Energy gap
- In₃As₂P: 0.7 eV
- Cd₂P₃I: 1.74 eV